compound	NQR frequency (lab-measured) [MHz]
NaIO4 (I41/a, for ¹²⁷I, at 18 K, by nuclear quadrupole resonance, for I)	13.285